The energy gap in Cs₃Cu₂I₅ amounts to 3.8 eV. Take the energy gap of CsAu(IO₃)₄ to be 2.6 eV. Sc(IO₃)₃ has a 4.52 eV energy gap. What is the energy gap of LaOI? It is 4.82 eV.